Going from BaSi2O2N2 to Ca2MgSi2O7, the band gap rises from 6.6 eV to 7.0 eV. What is the band gap of Ag8SiSe6? It is about 0.97 eV. V3Si is a metallic conductor, and has no band gap. Nb5SiB2 has a band gap of 0 eV. It is a metal. For Li2PbSiS4, the band gap is 2.51 eV.